The conduction band of Bi4BrI3O4 lies 1.78 eV above its valence band. Mg3Al2Si3O12 is an insulator whose band gap is around 8.7 eV. Eu2CuO4 is a semiconductor whose band gap is approximately 1.7 eV. Consider Ag2O, which has a band gap of about 1.2 eV. The valence and conduction bands of Bi2O2(BO2(OH)) are separated by 2.85 eV. Na2Ti6O13 is known to have a band gap of about 3.5 eV. The accepted value for the band gap of BiOBr0.875I0.125 is 2.0 eV. What is the band gap of Ba2Ti2Fe2As4O? It has none, as it is a metal. The band gap of WO2Cl2 (2.8 eV) is narrower than that of Sr2YTaO6 (4.7 eV).